Values from experiment

CuGaS2 (I-42d, chalcopyrite) by measurement -> highest zone-centre phonon 372 cm⁻¹